$E_g$(Eu(CdP)2) = 1.23 eV.

With a band gap of approximately 2.45 eV, Cs2Cd3Te4 is a semiconductor.